What is the gap of ZrRuSi? It has none, as it is a metal.

PrPt3Si is a metallic conductor, and has no gap.

SiSn2S4 (E_g = 2.0 eV) is a semiconductor.

The gap of OsSi2 (1.4 eV) is narrower than that of CaSiN2 (orthorhombic) (4.16 eV).

For TaGe1.5Si0.5, the gap is zero.